LaCoAsO
Energy gap: 0 eV

cobalt monoboride
Energy gap: 0 eV